How wide is the band gap in NaHfCuSe3? It's about 1.3 eV. Na2ZnGe2Se6 possesses a band gap of about 2.36 eV. For NaSb, Eg = 0.82 eV. For Na0.75Cu0.25In5S8, the band gap is about 1.85 eV. The conduction band of Na4SnSe4 lies 2.17 eV above its valence band. It takes around 3.57 eV to lift an electron across the band gap of Na6Si3S8O. It takes approximately 1.27 eV to lift an electron across the band gap of Na3In2P3. For sodium metaantimonate (NaSbO3), the band gap is 3.6 eV. Consider sodium iodide (NaI), which has a band gap of about 5.9 eV. The accepted value for the band gap of NaBi3O4Cl2 is 3.04 eV.